V2GeC is a metal, with no band gap. It takes 4.15 eV to lift an electron across the band gap of CsPbCO3F. UB2C has no band gap: it is a metal. YNi2B2C has a band gap of 0 eV. It is a metal. Another example is BC2N, with a band gap of 2.0 eV. NbC0.5 is a metallic conductor, and has no band gap.